Laboratory data

compound & method & unit cell \\
\hline
Ca3SbN (Pm-3m, powder) & experiment & a = 4.854 Å \\